The band-gap energy is 1.54 eV for Li2CuMo2O8, 0 eV for MoAs2, 0 eV for PbMo6Se8, 1.4 eV for MoWS4, 0 eV for MoNiP and 4.4 eV for Rb2Ba(MoO4)2.